| Compound | Bandgap (eV) |
|---|---|
| iron disilicide | 0.85 |
| LiLaSiS₄ | 3.71 |
| Na₂SrSiS₄ | 3.87 |
| Sr₃SiO | 0.84 |